The band gap is 1.07 eV for LaOMnAs, 3.5 eV for MnSiN2, 0.31 eV for MnSb2Se4 and 0 eV for MnPt.